Tl7Sb2 is a metal (E_g = 0 eV).

It takes 1.68 eV to lift an electron across the energy gap of TlSbP2Se6.